The valence and conduction bands of ferrous niobate are separated by 2.08 eV. PbTa2V2O11 is characterized by a band gap of 2.24 eV. Beryllia's band gap is 10.6 eV. Take the band gap of SnI2(O3F)2 to be around 4.08 eV. How wide is the band gap in LiTa3(Bi2O7)2? It's 3.5 eV. For gadolinium titanate, the band gap is around 3.5 eV. Another example is magnesium metaniobate, with a band gap of 4.2 eV. Sn3PO4F3 possesses a band gap of 4.31 eV. Consider Ca0.999Eu0.001MgSi2O6, which has a band gap of 7.9 eV. Lithium orthovanadate (Li3VO4) exhibits a band gap of 3.87 eV.